Laboratory data

[experimental] PrFeO3 (Pnma, roughly, of the Fe moments, for Fe): Néel temperature = 703 K
[experimental] USi2Pd2 (I4/mmm, into an incommensurate order, by neutron diffraction, on a single crystal): Néel temperature = 132 K
[experimental] BaNa2Cu(VO4)2 (C2/c, roughly, of the Cu moments, in a field of about 6.9 T, from NMR spin-lattice relaxation, on a polycrystal, for Cu): Néel temperature = 0.25 K
[experimental] F7K3Mn2 (I4/mmm): Néel temperature = 58.3 K